With a gap of 0.15 eV, HoNiSb is a narrow-gap material. Ho2Al3Si2 has a gap of 0 eV. It is a metal. For holmium, the gap is zero. For Ho(FeGe)2, the gap is zero. Holmium hexaboride has a gap of 0 eV. It is a metal. Holmium orthovanadate ($E_g$ = 3.79 eV) is a wide-gap material. Holmium manganite is a semiconductor with a gap of 1.35 eV. Quicksilver has no gap: it is a metal. Consider Hg3Te2Cl2, which has a gap of 2.63 eV. AgHgAsS3 has a gap of approximately 1.9 eV.